| Material | $E_g$ (eV) |
|---|---|
| CeRhSi₂ | 0 |
| Mo0.8Rh0.2 | 0 |